Al0.28In1.72Se3
Band gap: 2.0 eV

K2Cu2Sn2Se6
Band gap: 1.04 eV